Forbidden gap
- Bi2K: 0 eV
- KTaN2: 2.5 eV
- K2ZnS2: 3.9 eV
- krypton (Kr): 11.61 eV